Experimental results

CdIn2S4 (Fd-3m, roughly, at room temperature, by optical absorption, on a single crystal) by measurement -> pressure slope of the gap 70 meV/GPa